Cs3Bi and CsAgSe4 have band gaps of 0.5 and 1.63 eV, respectively.